CsInSnS₄ is known to have a bandgap of around 2.92 eV.

BiCuSO is characterized by a bandgap of 1.07 eV.

YbS has a 1.0 eV bandgap.

Cu0.675Ga0.62Ge0.365S2's bandgap is 2.24 eV.

Cu0.68Ga0.64Ge0.35S2 possesses a bandgap of about 2.3 eV.

Another example is CuPS₃, with a bandgap of around 2.2 eV.

Another example is La₂S₃, with a bandgap of 2.8 eV.

Consider PdS, which has a bandgap of 1.6 eV.

SbSBr's bandgap is around 2.22 eV.

Cu₃BiS₃ is a semiconductor whose bandgap is about 1.2 eV.